Experiments find that LiInP2Se6 (P-31c, powder, 295 K) has a unit cell of c = 13.348 Å.